Pb2P2S6 is a semiconductor whose band gap is around 2.57 eV. $E_g$(CuSnCrS4) = 0.9 eV. The band gap is 2.43 eV in CuGaS2, against 1.55 eV in Sn2SbS1.5Se0.5I3. The conduction band of CoPS lies 0.4 eV above its valence band. What is the band gap of Na6ZnS4? It is 3.47 eV. Ga2S3 is a semiconductor with a band gap of around 2.84 eV. CaCe2S4 is a semiconductor with a band gap of around 2.15 eV. SmSF ($E_g$ = 2.53 eV) is a semiconductor. Consider Ge2SeS, which has a band gap of around 1.28 eV.